| Compound | Eg (eV) |
|---|---|
| Ga0.51In0.49P | 1.9 |
| AgIn5S8 | 1.8 |
| In4Se3 | 0.65 |
| Ba2BiInSe5 | 1.4 |
| Ga0.85In0.15Se | 1.89 |
| GaInO3 | 3.3 |